Energy gap
- Cs2NaFeCl6: 2.07 eV
- Na2W4O13: 3.1 eV
- Na3InP2: 1.37 eV
- Nb3Se5Cl7: 1.49 eV
- Nb2B5: 0 eV
- AgNb0.35Ta0.65O3: 3.0 eV
- DyNbO4: 4.93 eV
- SrNbO2N: 1.8 eV
- Sr5Nb4O15: 4.04 eV
- Nb2Pt: 0 eV